KF possesses a band gap of around 10.8 eV. Cs2AgF4 is known to have a band gap of around 2.2 eV. RbBe2BO3F2 is an insulator with a band gap of approximately 8.18 eV. CaF2 has a wider band gap (12.0 eV) than LiYF4 (10.3 eV). BiB2O4F's band gap is 4.43 eV. K2Pb3C3O9F2 is known to have a band gap of around 4.32 eV. The valence and conduction bands of NaF are separated by 11.5 eV. MgF2 is an insulator. Its band gap is 12.2 eV. Another example is TiOF2, with a band gap of 2.97 eV.